Reported measurements

TiCo (Pm-3m): Critical Co fraction x in Ti(Fe1-xCox) on the Co-rich side: long-range ferromagnetic order sets in once Fe replaces about 35% of the Co in TiCo, and is absent with less Fe by measurement -> value 0.65 Co fraction x in Ti(Fe1-xCox)